Pb0.67La0.22TiO3 has a 3.26 eV band gap. How wide is the band gap in samarium orthotantalate? It's about 3.68 eV. The band gap in BiOIO3 amounts to 3.2 eV. The band gap of zinc ferrite (ZnFe2O4) is approximately 1.9 eV.